For Pr4Se3O4, Eg = 1.87 eV. EuO's gap is 1.12 eV. Pb3Nb4O13 is a semiconductor whose gap is 2.95 eV. Ag2Nb4O11's gap is about 3.1 eV. BaSnO3 is a wide-gap material with a gap of about 3.1 eV. The conduction band of SnWO4 (α) lies 1.7 eV above its valence band.